HfZn2 has no band gap: it is a metal. MnZn(GeN2)2's band gap is around 2.6 eV. RbZn4As3 possesses a band gap of 0.58 eV. Zinc gallium telluride (ZnGa2Te4) exhibits a band gap of about 1.35 eV.